The energy gap of CeSn3 is 0 eV, as it is metallic.

What is the energy gap of Au5Sn? It has none, as it is a metal.

Sn4Se3S possesses an energy gap of 0.94 eV.

Pt2SnU2 is a metallic conductor, and has no energy gap.

How wide is the energy gap in BaZr0.8Sn0.2O3? It's 4.5 eV.

In4SnSe4 is characterized by an energy gap of 1.6 eV.